C24H26N2O2S2 is a semiconductor. Its band gap is 2.74 eV. The conduction band of Ba2SrSc2Cu2S2O5 lies 3.12 eV above its valence band. Ca2P2O7 is an insulator whose band gap is about 8.3 eV. How wide is the band gap in Ba3ScInO5Cu2S2? It's 2.41 eV. The band gap of KBiO3 (2.04 eV) is narrower than that of LaVO4 (3.5 eV).